The band-gap energy is 0 eV for manganese monophosphide, 1.6 eV for erbium manganite, 0 eV for manganese monoboride (MnB), 0 eV for MnAl6, 0 eV for Mn3Pt, 2.5 eV for manganese selenogallate (MnGa2Se4), 0.26 eV for MnO2 (β), 1.43 eV for AgMnO2, 0 eV for UMn2Ge2 and 0.7 eV for Mn15Si26.